According to lab measurements, CeMnAsO (P4/nmm, powder, for Mn, 2 K) has an ordered moment of 3.32 μB.